SiC (F-43m, powder, zinc-blende (B3, 3C), 300 K): K0', 3rd-order Birch-Murnaghan with Mie-Grueneisen-Debye fit of P-V-T data by measurement -> value 4.4 1
CoPdO2 (R-3m, 300 K): Axial ratio c/a (hexagonal axes) under 9.9 GPa of hydrostatic pressure at room temperature, up from 6.2777 at ambient pressure by measurement -> value 6.3285 1